compound, source, value [meV/GPa]
"WS2 (P63/mmc, bulk layered crystal, 300 K): A exciton transition, direct at K, hydrostatic pressure", measured, 24
"CdS (P63mc, 300 K): Pressure coefficient dE/dP of the excitonic absorption edges of wurtzite CdS at 300 K; positive means the edge rises with pressure (47 +/- 3 meV per GPa)", measured, 47
"Ga2HgS4 (I-4): Pressure coefficient dEg/dP of the direct band gap of HgGa2S4 at high quasi-hydrostatic pressure, linear fit from 14 to about 17 GPa (negative: the gap narrows on further compression); first of two runs, uncertainty ±5 meV/GPa", measured, -13
"EuS (Fm-3m, powder, NaCl-type (B1), 300 K): direct optical gap, 0 to 13.5 GPa", measured, -89
"SnO2 (P42/mnm, 7 K): Hydrostatic pressure coefficient of the fundamental band gap, dEg/dp (positive: the gap widens under compression)", measured, 62